Na₈Mn₂(Ge₂Se₆)₂ is a semiconductor with a bandgap of about 1.95 eV. The conduction band of NaInS0.5Se1.5 lies 2.48 eV above its valence band. Na is a metallic conductor, and has no bandgap. Consider Rb₃Na(MoO₄)₂, which has a bandgap of approximately 4.84 eV. The bandgap in Na₂ZnSe₂ amounts to 2.9 eV. The bandgap is 2.7 eV in NaYbS₂, against 2.3 eV in NaInS₂. The bandgap in NaV₂O₅ amounts to 0.9 eV. NaK₃Sn₃Se₈ possesses a bandgap of approximately 2.2 eV. The bandgap in Na₃In₂P₃ amounts to approximately 1.27 eV.